Ca2Os2O7's bandgap is about 0.24 eV.

NaOsO3 has a bandgap of about 0.1 eV.

What is the bandgap of PrOs4P12? It has none, as it is a metal.

For NdOs4As12, the bandgap is zero.

Y3Os8B6 is a metallic conductor, and has no bandgap.

What is the bandgap of ThOs3B2? It has none, as it is a metal.

Osmium tetraphosphide (OsP4) is known to have a bandgap of 0.4 eV.

What is the bandgap of osmium monosilicide (OsSi)? It is around 0.34 eV.

The bandgap of Os2Lu is 0 eV, as it is metallic.

Lithium nickel phosphate (LiNiPO4) is an insulator whose bandgap is 5.1 eV.